The accepted value for the band gap of RuPAs is about 0.8 eV.

AgBi(PSe₃)₂ has a band gap of about 1.4 eV.

ScV0.6P0.4O4 has a 3.2 eV band gap.

The band gap of ruthenium tetraphosphide (RuP₄) is about 0.38 eV.